Experimental results

- LiSiB6 (Cmce): Vickers hardness (measured) 20 GPa
- Ni3Si (Pm-3m): Vickers hardness (measured) 4 GPa